Gallium iodate is known to have an energy gap of 3.94 eV.

Pb₄(BO₃)₂SO₄ is characterized by an energy gap of 3.65 eV.

Pb2.2Sn0.8O4 exhibits an energy gap of about 2.5 eV.

The conduction band of tricalcium tungstate (Ca₃WO₆) lies 3.6 eV above its valence band.